With a band gap of 4.88 eV, (Al0.11Ga0.89)2O3 is a wide-gap material.

The accepted value for the band gap of Al0.66In1.34Se3 is approximately 2.2 eV.

For CuAl0.75Ga0.25O2, $E_g$ = 3.17 eV.

$E_g$(AgBi(PSe3)2) = 1.4 eV.

The accepted value for the band gap of AgLu(MoO4)2 is about 3.08 eV.

The accepted value for the band gap of KAgTeS3 is 2.4 eV.